Cs₂Ga₂Se₅ has a forbidden gap of approximately 2.08 eV.

It takes approximately 3.85 eV to lift an electron across the forbidden gap of CaSe.

What is the forbidden gap of ZrSSe? It is approximately 1.46 eV.

The conduction band of SnS0.83Se1.17 lies approximately 1.53 eV above its valence band.